TlSn₂I₅ ($E_g$ = 2.14 eV) is a semiconductor. C₁₆H₂₂Br₆F₂N₂Sn's gap is 2.58 eV.